The bandgap in scandium orthophosphate amounts to 7.2 eV. Another example is RbPAuSe₃, with a bandgap of 1.95 eV. CaPt₃P has a bandgap of 0 eV. It is a metal. Cadmium phosphide is a semiconductor whose bandgap is 0.55 eV. What is the bandgap of HfOsP? It has none, as it is a metal. P₃Pd₇ is a metal (E_g = 0 eV).